Experimental results

## WS2 (P63/mmc, film, 1 layer): Approximate fraction x of S replaced by Te at which as-grown monolayer WS2(1-x)Te2x changes from the semiconducting 1H phase (lower x) to the metallic 1T' phase (higher x); samples were 1H up to x = 0.35 and 1T' from x = 0.52
Lab-measured results
value: 0.5 Te fraction x